Values from experiment

## Ba0.6Sr0.4MoO4 (I41/a)
Lab-measured results
unit cell: c = 12.47 Å